As measured, Nb3Au (Pm-3n, by calorimetry) is found to have a Debye temperature of 253 K.
Ti3Ga (P63/mmc, polycrystal, calorimetric) was studied experimentally, and its Debye temperature equals 430 K.
LuPd2Sn (Fm-3m, ceramic, cubic L21 Heusler, calorimetric) was studied experimentally, and its Debye temperature equals 246 K.
As measured, UCr6Ge6 (C2/m, calorimetric) is found to have a Debye temperature of 444 K.
LaH3 (Fm-3m, calorimetric) was studied experimentally, and its Debye temperature equals 381 K.
LaPd2Sb2 (P4/nmm, calorimetric) was studied experimentally, and its Debye temperature equals 210 K.
Pr2Ir2O7 (Fd-3m, polycrystal, calorimetric) was studied experimentally, and its Debye temperature equals 436 K.
As measured, Sr2CuTe0.3W0.7O6 (I4/m, calorimetric) is found to have a Debye temperature of 357 K.